Mo2GaC
Band gap: 0 eV

gallium(III) nitride
Band gap: 3.4 eV

neodymium gallate (NdGaO3)
Band gap: 3.8 eV

Cu0.68Ga0.64Ge0.35S2
Band gap: 2.3 eV